Take the band gap of potassium hexatitanate to be approximately 3.5 eV.

For Sr0.95Ti0.995Cu0.005O3, the band gap is approximately 3.3 eV.

For Ti2InN, the band gap is zero.

How wide is the band gap in KLaTiO4? It's about 4.09 eV.